Tungsten phosphide is a metallic conductor, and has no band gap.

Tungsten (W) is a metal (E_g = 0 eV).

W3Re has a band gap of 0 eV. It is a metal.

How wide is the band gap in tungsten dichloride dioxide? It's 2.8 eV.

W3P has no band gap: it is a metal.

Cs2WO1.3Cl4.7 has a band gap of approximately 1.35 eV.